Table 6. Band gap of some solids
Material	$E_g$ (eV)
Pd2HfAl	0
Sr3AlSb3	0.7
Al0.2Ga1.8O3	4.79
Al1.04In0.96P2	2.3
CuGa0.3Al0.7O2	2.1
gadolinium aluminum garnet	5.87
CuAl0.5Ga0.5O2	2.84
Al0.8Ga0.2Sb	1.49
Al2Sc	0
strontium hexaluminate	7.6